Take the gap of Ba₃Zn₆(TeO₆)(Si₂O₇)₂ to be 4.4 eV.

Cu₂PbSiS₄'s gap is around 1.69 eV.

Consider Al₂SiO₅, which has a gap of around 9.4 eV.

Eg(KAg₃Se₂) = 1.0 eV.

Bi1.5Sb0.5Te1.7Se1.3 is a narrow-gap material. Its gap is 0.24 eV.

What is the gap of CsZnYSe₃? It is about 2.41 eV.

The valence and conduction bands of CuCrSnSe₄ are separated by approximately 0.5 eV.

How wide is the gap in Sm₄Se₃O₄? It's 1.9 eV.

It takes around 2.2 eV to lift an electron across the gap of Li₂CdSnSe₄.

Take the gap of PrLuSe₃ to be 1.56 eV.